Reported measurements

| composition | temperature slope of the gap [meV/K], lab-measured |
|---|---|
| AlN (P63mc, at 295 K) | -0.58 |